| Compound | Energy gap (eV) |
|---|---|
| Cu6Si6O18 | 3.52 |
| LaCrO3 | 3.21 |